Table 8. Gap of some solids
Material	Eg (eV)
OsSbS	1.2
VTa3S6	0
HfS1.81Te0.19	0.88
SrZnGeS4	3.63
Dy4GaSbS9	2.58
CsBiGeS4	2.28
SrNdCuS3	1.94
CdTm2S4	2.4
GeS0.39Se0.61	1.33
Hg3AsS4Br	2.43